Some typical values of the band gap are 0 eV for CeIr₂Si₂, 0 eV for U₃Ir, 0 eV for Ca₃Ir₄Ge₄, 0 eV for LiGa₂Ir, 0 eV for B₄Ir₄Tm and 0 eV for IrGe.